| Material | Band gap (eV) |
|---|---|
| Li₂In₂SiSe₆ | 2.54 |
| NaAsSe₂ | 1.87 |
| Hg₃Se₂Br₂ | 2.22 |
| SnS1.88Se0.12 | 2.01 |
| Hg₃Se₂Cl₂ | 3.2 |
| Ag₃AuSe₂ | 0.9 |
| Sr0.25Pb1.75GeSe4 | 1.45 |
| Sn₂P₂Se₆ | 1.73 |
| Zn0.25Mn0.75Ga2Se4 | 2.52 |
| InMo₃Se₃ | 0 |